composition & method & value [K] \\
\hline
Ti2CuS4 (Fd-3m): Spin-glass freezing temperature of spinel CuCrTiS4 (50% of the Ti in CuTi2S4 replaced by Cr) & experiment & 7 \\
CrCl3 (P3212, 6-layer polytype, film, 1 layer): Curie temperature of a single CrCl3 layer, which orders as an easy-plane ferromagnet (the bulk is a layered antiferromagnet) & experiment & 13 \\
La2Mn2Se2O3 (I4/mmm, powder): Néel temperature, below which the Mn spins have collinear antiferromagnetic order with k = (0,0,0) (nearest Mn neighbours within a plane antiparallel, moments along c) & experiment & 168.1 \\
GdBi (Fm-3m, film, 40 nm, (111) face): Néel temperature (antiferromagnetic order) of a 40 nm GdBi (111) film on BaF2, capped with BaF2; the bulk crystal orders at 28 K & experiment & 30 \\
Cu2Te2Cl2O5 (P-4, powder): Néel temperature (incommensurate helical antiferromagnetic order) with all the Cl of Cu2Te2O5Cl2 replaced by Br, down from 18.2 K without Br & experiment & 11.4 \\
NiBi3 (Pnma, film, 6 nm): Superconducting ordering temperature (midpoint of the resistive drop) of a polycrystalline NiBi3 film about 6 nm thick on sapphire, lower than the roughly 4 K of bulk NiBi3 & experiment & 3.25 \\
CrBr3 (R-3): Ferromagnetic Curie temperature under 0.844 GPa of hydrostatic, not uniaxial, compression, down from 33.05 K at zero pressure & experiment & 30.41 \\
NaFeO2 (R-3m, powder): Néel temperature of layered LiFeO2, the end member with all of the Na in α-NaFeO2 replaced by Li (x = 1); antiferromagnetic order, modelled as ferromagnetic Fe layers coupled antiparallel & experiment & 20 \\
Pt (Fm-3m): Spin-glass freezing temperature (low-field susceptibility maximum) of disordered fcc Pt with 8 at.% Mn & experiment & 12 \\
Mn2AlB2 (Cmmm, powder): Curie temperature (ordering of the ferromagnetic component) with 81% of the Mn replaced by Fe & experiment & 231.4 \\
Cr2Te3 (P-31c, film): Approximate ferromagnetic Curie temperature of few-nm (0001) Cr2Te3 films under -0.50% to -0.79% biaxial in-plane strain (negative is compressive), essentially unchanged from the bulk value of 180 K & experiment & 180 \\
Ca(FeAs)2 (I4/mmm): Temperature, on cooling, of the first-order transition into the collapsed tetragonal (short c axis) phase with 2.3% of the Fe in CaFe2As2 replaced by Ru; the undoped crystal does not collapse at ambient pressure & experiment & 42 \\
Fe2P (P-62m): Curie temperature of Fe2P: first-order transition from the paramagnet to ferromagnetic order, with the moments along c, in zero field & experiment & 217 \\
CrB2 (P6/mmm): Antiferromagnetic Neel temperature of CrB2 grown from boron-deficient feed to vary the B vacancy content (nominal B/Cr = 1.90 as tabulated, start of ingot; actual vacancy content not measured). Stoichiometric feed gave 86.1 to 88.6 K, with no clear trend in boron content & experiment & 88 \\
CoSi (P213): Highest magnetic ordering (Curie) temperature in the FexCo1-xSi series, reached with about 60% of the Co in CoSi replaced by Fe; the order is a long-period helix that a field easily turns into a weak itinerant ferromagnet, whereas pure CoSi is diamagnetic & experiment & 65 \\
CoS2 (Pa-3): Curie temperature at ambient pressure, below which the Co spins order ferromagnetically (second-order transition) & experiment & 121 \\